Laboratory data

## TmCu2Ge2 (I4/mmm, powder, for Tm, 0.47 K)
Measured results
ordered moment: 5 μB

## PrRu2Si2 (I4/mmm, for Pr, 4.5 K)
Measured results
ordered moment: 2.7 μB

## DyOCl (P4/nmm, powder, tetragonal PbFCl-type, for Dy, 3.5 K)
Measured results
ordered moment: 10 μB

## Nd3Fe3Sb7 (P63/m, powder, for Nd, 7 K)
Measured results
ordered moment: 2.1 μB

## UAu2Si2 (I4/mmm, give or take 0.1, in an up-up-down pattern of equal moments, at 2 K, by neutron diffraction and magnetisation, on a single crystal, for U)
Measured results
ordered moment: 0.9 μB

## Sr4LaPr(FeO3)6 (C2/c, for Fe, 5 K)
Measured results
ordered moment: 2.8 μB

## UGa5Pd (P4/mmm, for U)
Measured results
ordered moment: 0.33 μB

## Sm2Sn2O7 (Fd-3m, at 0.075 K, by neutron diffraction, on a powder, for Sm)
Measured results
ordered moment: 0.25 μB

## CaCo2P2 (I4/mmm, powder, collapsed tetragonal, for Co)
Measured results
ordered moment: 0.32 μB

## BaFe2As2 (Fmmm, 122-type, antiferromagnetic, for Fe)
Measured results
ordered moment: 0.9 μB

## KFeSe2 (C2/c, give or take 0.2, for Fe)
Measured results
ordered moment: 3 μB

## FePd (Fm-3m, for Pd)
Measured results
ordered moment: 0.36 μB

## YbPd2Sn (Fm-3m, for Yb)
Measured results
ordered moment: 1.6 μB

## Sr2NiO2Cu2Se2 (I4/mmm, powder, for Ni, 5 K)
Measured results
ordered moment: 1.3 μB

## Sr2Nd(FeO3)3 (C2/c, for Fe, 5 K)
Measured results
ordered moment: 3.3 μB

## EuFe2As2 (Fmmm, for Fe)
Measured results
ordered moment: 1 μB